[measured] Yb2Si2O7 (C2/m): Young's modulus = 162 GPa
[measured] Ti0.938Sn0.022Mo0.040 (Cmcm, orthorhombic alpha'' martensite, 300 K): Young's modulus = 80 GPa
[measured] Ti3Zr2C3N2 (Fm-3m): Young's modulus = 480 GPa
[measured] B4C (R-3m, ceramic, rhombohedral boron carbide, 300 K): Young's modulus = 459 GPa
[measured] MnNi4 (Fm-3m): Young's modulus = 191 GPa
[measured] Y3Al5O12 (Ia-3d, 295 K): Young's modulus = 283 GPa
[measured] Ta5TiC6 (Fm-3m): Young's modulus = 544 GPa
[measured] Ti5C2N3 (Fm-3m, 298 K): Young's modulus = 459 GPa
[measured] Ti3Si0.5Ge0.5C2 (P63/mmc, 300 K): Young's modulus = 310 GPa
[measured] Ba2YNbO6 (Fm-3m): Young's modulus = 217 GPa
[measured] Ce (Fm-3m, polycrystal): Young's modulus = 37 GPa
[measured] Fe (Im-3m, polycrystal, 293 K): Young's modulus = 212 GPa